Band gap
- Lu0.5Yb0.5VO4: 3.66 eV
- DyV₂BiO₈: 2.66 eV
- Gd₂Ti₂S₂O₅: 1.88 eV
- Nd₂Sn₂O₇: 3.5 eV